Values from experiment

formula	unit cell (lab-measured)
C8H7NO2 (P-1, 173 K)	9.7 Å³ per atom
V2CoH4C4N2O6 (C2/c, 293 K)	11.0 Å³ per atom